Ba4Hf1.056Zr2.944S12 is a semiconductor with a forbidden gap of 1.88 eV. For NiGa2S4, Eg = 1.5 eV.